What is the energy gap of UGe₃? It has none, as it is a metal. For UPt₄Au, the energy gap is zero. For UBe₁₃, the energy gap is zero. UCoGe is a metal, with no energy gap. UGa₂ has an energy gap of 0 eV. It is a metal. UTeO is metallic, so its energy gap is 0 eV.